Values from experiment

formula	unit cell (measured)
LaGaO3 (Pnma)	a = 5.486 Å, b = 7.764 Å, c = 5.514 Å, 11.74 Å³ per atom
C3H3O4N2 (P-1, 200 K)	9.03 Å³ per atom
NbPS (Immm)	a = 3.438 Å, b = 4.725 Å, c = 11.88 Å, 16.08 Å³ per atom
Zr6Ag7F31 (R-3)	a = 14.009 Å, c = 9.79 Å, 12.61 Å³ per atom